Sr0.5Rb0.5BiO3 is a metal, with no band gap. $E_g$(Sr₂WO₅) = 4.0 eV.